Table 4. Gap of some solids
Material	E_g (eV)
HgGa2S4	2.84
Cu0.11Li0.89GaO2	3.0
Ga(IO3)3	3.94
TlGaSe2	1.93
AgAl0.2Ga0.8O2	2.31
CuGaS0.5Se1.5	1.87